The energy gap of La2CuSbS5 is around 2.06 eV. How wide is the energy gap in cuprous ferrite (CuFeO2)? It's around 1.5 eV. For Rb3Cu8S6, the energy gap is zero. With an energy gap of about 1.3 eV, NaHfCuSe3 is a semiconductor. For SrTmCuS3, $E_g$ = 2.57 eV. CuY is metallic, so its energy gap is 0 eV.